For NaSb3F10, the band gap is around 5.0 eV. NaYbSe2 has a band gap of approximately 1.9 eV. Na2Ga2SnS6 possesses a band gap of about 2.29 eV. Na2MgPb has no band gap: it is a metal.